LaMg0.6667Ta0.3333O3 is a wide-gap material with a forbidden gap of 4.6 eV.

The forbidden gap of LaSF is 2.8 eV.

With a forbidden gap of 4.6 eV, La₃TaO₇ is a wide-gap material.

La₃Ni₄P₄O₂ is a metallic conductor, and has no forbidden gap.

The conduction band of La₂TeO₆ lies 4.3 eV above its valence band.

LaAuSb₂ is a metal (Eg = 0 eV).

For LaTe, the forbidden gap is zero.

La₃WO₆Cl₃ has a forbidden gap of about 3.84 eV.

Another example is La(OH)SO₄, with a forbidden gap of about 5.18 eV.

Ir₃La has no forbidden gap: it is a metal.